Values from experiment

Ag2BrNO3 (Pnma) by measurement -> unit cell a = 6.846 Å, b = 5.132 Å, c = 12.823 Å, 16.09 Å³ per atom
RbMn4P3O12 (Pnnm) by measurement -> unit cell a = 9.87 Å, b = 16.73 Å, c = 6.45 Å, 13.31 Å³ per atom
V2.4Mo0.6Si (Pm-3n) by measurement -> unit cell a = 4.75 Å
Na4Zr2Ge3O12 (R-3) by measurement -> unit cell a = 9.429 Å, c = 22.529 Å, 13.77 Å³ per atom
Y(MnSi)2 (I4/mmm, powder) by measurement -> unit cell a = 3.929 Å, c = 10.417 Å
Mn3PdN0.89 (Pm-3m, 295 K) by measurement -> unit cell a = 3.993 Å
UB2O6 (C2, 296 K) by measurement -> unit cell 12.88 Å³ per atom
C6H18O7N3SCl (P31c, 300 K) by measurement -> unit cell a = 8.399 Å, c = 9.621 Å, 8.16 Å³ per atom
Ge0.912Sn0.088 (Fd-3m) by measurement -> unit cell a = 5.734 Å
CuAu (Imma) by measurement -> unit cell a = 3.676 Å, b = 3.956 Å, c = 39.72 Å, 14.44 Å³ per atom
H3CO3 (P21/c, 100 K) by measurement -> unit cell 8.76 Å³ per atom
Li (Im-3m, 20 K) by measurement -> unit cell a = 3.478 Å, 21.05 Å³ per atom
Na2Mg2P3NO9 (P213, 300 K) by measurement -> unit cell a = 9.244 Å, 11.62 Å³ per atom
GdNi4.5Cu0.5 (P6/mmm) by measurement -> unit cell a = 4.92 Å, c = 3.971 Å
CaMoO4 (I41/a, powder, scheelite, tetragonal) by measurement -> unit cell a = 5.227 Å, c = 11.449 Å
TlFeF3 (Pm-3m) by measurement -> unit cell a = 4.188 Å
NaFeBP2O11 (P6122, 293 K) by measurement -> unit cell a = 9.467 Å, c = 15.861 Å, 12.82 Å³ per atom
BaPdZn (P63/mmc) by measurement -> unit cell c = 9.016 Å
K2Zn3Se4 (P2/c, powder, 300 K) by measurement -> unit cell a = 7.451 Å, b = 5.918 Å, c = 11.354 Å
Ni0.91Fe0.09O (Fm-3m, film) by measurement -> unit cell a = 4.172 Å
ThZr2F12 (C2/m, 293 K) by measurement -> unit cell 13.59 Å³ per atom
SnH7C3NO5F (P-1) by measurement -> unit cell 9.83 Å³ per atom
Zn4B6SO12 (I-43m, 220 K) by measurement -> unit cell a = 7.636 Å, 9.68 Å³ per atom
CdS0.42Se0.58 (F-43m, nanostructure) by measurement -> unit cell a = 5.96 Å
C4H11NO2 (P21/c, 200 K) by measurement -> unit cell b = 10.97 Å
Rb2PdI6 (Pnma) by measurement -> unit cell a = 7.982 Å, b = 12.267 Å, c = 14.599 Å, 39.71 Å³ per atom
K2MoP2O9 (C2/c, 293 K) by measurement -> unit cell 15.22 Å³ per atom
C22H29N3O5S (P21, 293 K) by measurement -> unit cell 9.21 Å³ per atom
BaTi4O9 (Pmmn) by measurement -> unit cell a = 3.794 Å, b = 14.527 Å, c = 6.293 Å
Ag2BiI5 (R-3m) by measurement -> unit cell a = 4.348 Å, c = 20.831 Å
Ti2AlC0.85 (P63/mmc) by measurement -> unit cell a = 3.061 Å, c = 13.664 Å
KNa2LiTi2Fe2Si8O24 (Cc, 15 K) by measurement -> unit cell 11.48 Å³ per atom